| Material | Bandgap (eV) |
|---|---|
| CoNb4Si | 0 |
| Co2FeGa | 0 |
| CoSbS | 0.69 |
| CeCoGe2 | 0 |
| Co2B | 0 |
| CoP2 | 0.34 |